Table 8. Bandgap of some solids
Material	E_g (eV)
copper cadmium germanium sulfide (Cu₂CdGeS₄)	2.05
Ag₈GeTe₆	0.43
Ag₂PbGeS₄	1.68
Pb0.88Ge0.12Se	0.28
cobalt monogermanide (CoGe)	0
uranium digermanide	0